The band gap is 2.63 eV for AgHgPS4 and 2.92 eV for KAg2PS4.